Table 9. Band gap of some solids
Material	$E_g$ (eV)
CsAgCl2	4.17
AgMo6Se8	0